Cerium nickel borocarbide (CeNi₂B₂C) is metallic, so its energy gap is 0 eV.

SnC₂(SN)₂ and RbCdCO₃F have energy gaps of 3.37 and 5.35 eV, respectively.

Potassium graphite has an energy gap of 0 eV. It is a metal.

For CuH₃C₄IN, the energy gap is 2.28 eV.

What is the energy gap of tungsten carbide (WC)? It has none, as it is a metal.

MoC0.5 is a metal, with no energy gap.

It takes about 2.5 eV to lift an electron across the energy gap of NiC₂(SN)₂.

UB₂C has an energy gap of 0 eV. It is a metal.

The energy gap of YFe₂SiC is 0 eV, as it is metallic.